Laboratory data

Measurements on MgZn2 (P63/mmc) yield an elastic constant C13 of 27.4 GPa.

By experiment, one obtains for CO (P63/mmc, 62 K) an elastic constant C13 of 0.998 GPa.

Measurements on Ti5Si3 (P63/mcm) yield an elastic constant C13 of 53 GPa.

Measurements on AlN (P63mc, film, wurtzite) yield an elastic constant C13 of 120 GPa.

By experiment, one obtains for BaTiO3 (P4mm) an elastic constant C13 of 111 GPa.